{"formula": "Ba2LaNbO6 (C2/m, powder): Wavelength of the strongest peak of the Mn4+ 2E -> 4A2 emission (a transition within the dopant's d levels, not a band gap, and not identified as the zero-phonon line) in Ba2LaNbO6 with 0.3% Mn on the Nb site, in a series with varying Yb3+ co-doping", "source": "experimental", "value [nm]": 677}
{"formula": "TiO2 (P42/mnm, film): Approximate wavelength of the optical absorption edge of a rutile film, the same undoped and with 3% of Ti replaced by Co (no shift seen on doping)", "source": "experimental", "value [nm]": 375}
{"formula": "SiC (P63mc, 4-layer polytype, 7 K): Wavelength of the zero-phonon emission line ClV2 that appears in 4H-SiC after Cl implantation (1e12 cm-2, annealed at 1100 degC). It is assigned to Cl on a C site bound to a neighbouring Si vacancy (on-axis kk configuration), not to isolated Cl", "source": "experimental", "value [nm]": 1472}
{"formula": "CaO (Fm-3m, film): Out-of-plane (222) plane spacing (cubic a divided by sqrt 12) of a rock-salt film with 25% of the Ca replaced by Mg; it shrinks from the database value of 0.1389 nm for pure CaO", "source": "experimental", "value [nm]": 0.134}
{"formula": "FeCo2Si (Fm-3m, film, (110) face): Magnetically dead thickness assigned to the top interface of epitaxial Co2FeSi(110) films on sapphire, out of 0.8 nm in all at room temperature; a positive value is the thickness of film whose moment is lost, so the mean moment falls as the film is thinned", "source": "experimental", "value [nm]": 0.15}
{"formula": "LiNbO3 (R3c): Wavelength of the UV absorption edge (where absorption reaches 20 cm-1) of congruent LiTaO3 (all Nb replaced by Ta)", "source": "experimental", "value [nm]": 275.5}
{"formula": "ScAlO3 (Pnma, powder): Wavelength of the Er3+ dopant's internal 4f emission from its 4S3/2 level to its 4I15/2 ground level, with 2% of Sc replaced by Er, under 382 nm excitation (not a band-edge transition)", "source": "experimental", "value [nm]": 546}
{"formula": "LiNbO3 (R3c): Wavelength of the extra ultraviolet absorption peak measured in Mo-doped LiNbO3, on the long-wavelength side of the host absorption edge; assigned to transitions from the valence band to the level of Mo6+ on the Nb site (a peak position, not a shift; Mo amount not stated)", "source": "experimental", "value [nm]": 337}